Laboratory data

| composition | unit cell, experimental |
|---|---|
| CuH15C6N2Cl3O (Pna21, 93 K) | a = 15.847 Å, b = 7.682 Å, c = 8.976 Å, 9.76 Å³ per atom |
| U2Ir2Sn (P42/mnm) | a = 7.557 Å, c = 7.195 Å |
| Na2LiAlH6 (Fm-3m, powder, cubic elpasolite) | a = 7.406 Å |
| K2SiP2 (Ibam) | c = 6.107 Å |
| Pt3O4 (Pm-3n) | a = 5.585 Å |
| Cs1.92LaNb2Cl0.97O7 (P4/mmm) | a = 3.922 Å, c = 15.311 Å |
| Y0.6Zr0.4 (P63/mmc) | a = 3.47 Å, c = 5.49 Å |
| FeH4C2O6 (C2/c, 293 K) | 9.97 Å³ per atom |
| BaCoPO4F (P212121, 120 K) | a = 4.787 Å, b = 9.067 Å, c = 9.655 Å, 13.10 Å³ per atom |
| AlPt2 (Pmma) | a = 16.297 Å, b = 3.921 Å, c = 5.439 Å |
| U2P2H2CO14 (P21/c, 193 K) | 15.18 Å³ per atom |
| Cs2AgF4 (I4/mmm) | a = 4.581 Å, c = 14.192 Å, 21.27 Å³ per atom |
| GaPt5P (P4/mmm, powder, tetragonal 1-5-1 layered structure, 300 K) | a = 3.9 Å, c = 6.856 Å |
| ZnGeN2 (Pna21) | a = 5.454 Å, b = 6.441 Å, c = 5.194 Å, 11.40 Å³ per atom |
| Co2SiO4 (Pnma, powder) | b = 6.008 Å |
| NaCu2O2 (Pnma, orthorhombic, 300 K) | a = 6.209 Å, b = 2.934 Å, c = 13.065 Å |
| DyInPd2 (Fm-3m) | a = 6.72 Å, 18.97 Å³ per atom |
| Pu3Pb (Pm-3m) | a = 4.737 Å, 26.57 Å³ per atom |
| Sr0.94Y0.04TiO3 (Pm-3m) | a = 3.904 Å |
| PrAl2Pd5 (I4/mmm) | a = 4.156 Å |
| Nd2CuO4 (I4/mmm, tetragonal T' structure) | a = 3.944 Å, c = 12.169 Å |
| CaPH5O6 (Cc, 125 K) | 9.36 Å³ per atom |
| Na2MgP4H12O18 (P21/m) | 10.46 Å³ per atom |
| KAsF6 (R-3, 291 K) | a = 7.348 Å, c = 7.274 Å, 14.17 Å³ per atom |